| Material | E_g (eV) |
|---|---|
| RuTe₂ | 0.25 |
| BaRu₂As₂ | 0 |
| RuBi₃ | 0 |
| LiAg₃(RuO₃)₂ | 0.1 |